Bandgap
- Rb4GeP4Se12: 2.0 eV
- Rb: 0 eV
- Rb2TeBr6: 2.19 eV
- Rb3Ti3P5O20: 3.54 eV